Mg3Sb1.5Bi0.5 is characterized by a gap of 0.28 eV. With a gap of around 1.92 eV, Ba2InSbSe5 is a semiconductor.